Consider Ag₂BaSiS₄, which has a band gap of 2.2 eV. Going from VS₄ to GaS, the band gap rises from 1.0 eV to 2.5 eV. What is the band gap of RuS1.96? It is about 1.38 eV. BaHf0.64Zr0.36S3 and SrCdSiS₄ have band gaps of 1.96 and 3.61 eV, respectively.